Re7B3 is metallic, so its band gap is 0 eV.

Bi3Re3O11 is a metal (E_g = 0 eV).

Re2Y is a metal, with no band gap.

For ReBe22, the band gap is zero.

What is the band gap of ReO3? It has none, as it is a metal.

RbHfCuS3 has a band gap of 1.7 eV.

RbI is an insulator. Its band gap is around 6.1 eV.

The valence and conduction bands of Rb3Sb are separated by 1.0 eV.

RbF exhibits a band gap of 10.3 eV.

Rb2Sn4S9 is characterized by a band gap of approximately 2.56 eV.